The band gap in Ga0.832In0.168As0.134Sb0.866 amounts to 0.56 eV. La₃SnGa₅O₁₄ possesses a band gap of approximately 4.6 eV. For GaSb, the band gap is 0.7 eV. Ga0.877In0.123As0.112Sb0.888 and Ba₂GaSe₄ have band gaps of 0.58 and 1.63 eV, respectively. CuGa₃Se₅ has a band gap of 1.82 eV.